SrAl0.6Ga0.4Ge (P-6m2, McMillan) was studied experimentally, and its electron–phonon coupling constant equals 0.59.